Experimental results

composition, source, unit cell
"RbC(N2O)2 (C2/c, 153 K)", measured, "a = 9.106 Å, b = 11.496 Å, c = 9.11 Å"
"C3H5O2N5 (C2/c, 296 K)", measured, 10.10 Å³ per atom
"SrHI (P4/nmm, powder)", measured, c = 8.375 Å
TlV5S8 (C2), measured, 17.02 Å³ per atom